[lab-measured] AuPrSn (P63mc, at 1.6 K, by neutron diffraction): direction of the moments = along c
[lab-measured] KCoF3 (Pm-3m): direction of the moments = along [001]
[lab-measured] LiNiPO4 (Pnma, with a slight tilt towards the 10.0 Å axis, at 5 K, by neutron diffraction, on a single crystal): direction of the moments = along the 4.7 Å axis
[lab-measured] InNiTm (P-62m, of the Tm moments, by neutron diffraction, on a polycrystal, for Tm): direction of the moments = in the hexagonal basal plane, perpendicular to the 3.7 Å axis
[lab-measured] MnO (Fm-3m, within the ferromagnetic (111) planes): direction of the moments = along [11-2]
[lab-measured] CeRu2Ge2 (I4/mmm, of the Ce moments, at 2 K, by magnetisation measurements, on a single crystal, for Ce): direction of the moments = along c
[lab-measured] CeSb (Fm-3m, at 5.6 K, by neutron diffraction, on a single crystal): direction of the moments = along [001]
[lab-measured] FeS (P-62c, at room temperature): direction of the moments = along c
[lab-measured] NdRhIn5 (P4/mmm, of the Nd moments, at 1.6 K, by neutron diffraction, on a single crystal, for Nd): direction of the moments = along c
[lab-measured] NdCoGe3 (I4mm, of the Nd moments, from the magnetic anisotropy, on a single crystal, for Nd): direction of the moments = in the basal plane
[lab-measured] CrGeTe3 (R-3, at 2 K, by magnetometry, on a single crystal): direction of the moments = along c
[lab-measured] RbFeO2 (Pbca, at 10 K, by neutron diffraction, on a powder): direction of the moments = along the 16.3 Å axis